How wide is the band gap in Be2SiO4? It's around 8.5 eV. Y5Si3 has a band gap of 0 eV. It is a metal.